RhTeCl is characterized by a band gap of 0.7 eV. Pb0.85Sn0.15Te is a narrow-gap material whose band gap is 0.11 eV. For Cd0.9432Zn0.0568Te, $E_g$ = 1.55 eV. Consider Si₂Sb₂Te₅, which has a band gap of 0.62 eV.